The band gap is 0 eV for Nb3As, 0 eV for scandium monoarsenide (ScAs), 1.43 eV for Ba2AsSbSe5, 0 eV for BaCr2As2, 0.8 eV for germanium arsenide, 1.8 eV for K7NbAs4, 2.16 eV for aluminium arsenide, 1.45 eV for Ba2As2Se5, 0.3 eV for arsenic (As) and 1.0 eV for cadmium diarsenide.